Bandgap
- cobalt diarsenide: 0.35 eV
- cobalt orthogermanate: 3.16 eV